Laboratory data

Task: give the experimental result for FeSb2 (Pnnm, powder, 300 K).
Answer: unit cell a = 5.828 Å, b = 6.533 Å, c = 3.196 Å

Task: give the experimental result for SrGeO3 (P-1).
Answer: unit cell 15.06 Å³ per atom

Q: What unit cell has been measured for Y2Si2O7 (C2/m, 298 K)?
A: a = 6.873 Å, b = 8.97 Å, c = 4.718 Å.

Task: give the experimental result for NaNbO3 (Pmmn).
Answer: unit cell a = 7.854 Å, b = 23.546 Å, c = 7.857 Å, 12.11 Å³ per atom

Q: What unit cell has been measured for AgGaO2 (Pna21, powder)?
A: a = 5.562 Å, b = 7.147 Å, c = 5.469 Å.

Task: give the experimental result for Na2Ti2Sb2O (I4/mmm).
Answer: unit cell a = 4.153 Å, c = 16.56 Å, 20.40 Å³ per atom

Task: give the experimental result for Th2AlH2.3 (I4/mcm).
Answer: unit cell a = 7.701 Å, c = 6.282 Å

Task: give the experimental result for NdSeClO3 (Pnma).
Answer: unit cell a = 11.153 Å, b = 5.352 Å, c = 13.568 Å

Task: give the experimental result for MnNiSi (Pnma).
Answer: unit cell a = 5.901 Å, b = 3.606 Å, c = 6.902 Å

Task: give the experimental result for C12H10ClI3N2Pb (P21/c, 296 K).
Answer: unit cell 15.47 Å³ per atom

Q: What unit cell has been measured for ScPH4O6 (P21/c, 293 K)?
A: 10.27 Å³ per atom.

Q: What unit cell has been measured for C8H15ClN2O4 (P21/c, 293 K)?
A: a = 7.709 Å.

Task: give the experimental result for Mg4P6Rh7 (Im-3m).
Answer: unit cell a = 7.841 Å, 14.18 Å³ per atom

Q: What unit cell has been measured for HgH4C6S2N4 (C2/c, 100 K)?
A: 13.80 Å³ per atom.

Q: What unit cell has been measured for Na2MnSn2C6N12 (P-31m, 298 K)?
A: a = 5.959 Å, c = 9.66 Å, 12.91 Å³ per atom.

Q: What unit cell has been measured for TmP5O14 (C2/c)?
A: 12.58 Å³ per atom.

Task: give the experimental result for Fe3Pt (Fm-3m).
Answer: unit cell a = 3.73 Å

Task: give the experimental result for Sc3Ga6Fe2 (Pnma).
Answer: unit cell a = 8.081 Å, b = 8.425 Å, c = 10.457 Å, 16.18 Å³ per atom

Q: What unit cell has been measured for UMoO5 (Pcca, 293 K)?
A: a = 7.349 Å, b = 4.125 Å, c = 12.746 Å, 13.80 Å³ per atom.

Task: give the experimental result for YbInCu4 (F-43m).
Answer: unit cell a = 7.157 Å, 15.28 Å³ per atom

Q: What unit cell has been measured for V0.25Ta0.75Se2 (P-3m1)?
A: c = 6.18 Å.

Task: give the experimental result for Zn0.9944Cd0.0056S (F-43m, 298 K).
Answer: unit cell a = 5.412 Å

Q: What unit cell has been measured for Sr3DyRhO6 (R-3c, powder)?
A: a = 9.763 Å, c = 11.345 Å.

Q: What unit cell has been measured for C8H12CrN2O2S2 (P-1, 121 K)?
A: 11.87 Å³ per atom.

Q: What unit cell has been measured for LiGa (Fd-3m)?
A: a = 6.195 Å.

Task: give the experimental result for Ca4Si2O7F2 (P21/c).
Answer: unit cell 13.57 Å³ per atom

Q: What unit cell has been measured for Ag2.038Pd0.962 (Fm-3m, 136 nm)?
A: a = 4.029 Å.

Q: What unit cell has been measured for FeC2N4H2 (Pnnm, 293 K)?
A: a = 6.665 Å, b = 8.792 Å, c = 3.33 Å, 10.84 Å³ per atom.

Task: give the experimental result for NbH6C2SeCl5 (Cmc21, 120 K).
Answer: unit cell a = 7.999 Å, b = 11.924 Å, c = 10.796 Å, 17.16 Å³ per atom

Q: What unit cell has been measured for C5H5O2 (P-1, 293 K)?
A: 9.78 Å³ per atom.

Q: What unit cell has been measured for TbNi12B6 (Cmc21)?
A: a = 9.536 Å, b = 7.382 Å, c = 10.991 Å, 10.18 Å³ per atom.

Task: give the experimental result for NiFe2O4 (Fd-3m, nanostructure).
Answer: unit cell a = 8.302 Å